GaN (P63mc): Acceptor level (-/0) of isolated Be on a Ga site in GaN, deepest polaronic state (Be2): height above the valence band maximum in the low-temperature limit; dilute Be (up to 2e19 cm-3) | experimental | value 0.38 eV